The band gap is 4.7 eV for LiTaO3, 0 eV for Ti0.2Ta0.8S2, 0 eV for Ta7Fe3B8, 1.8 eV for BaTaO2N, 0.78 eV for TlTaS3 and 0.53 eV for TaFeSb.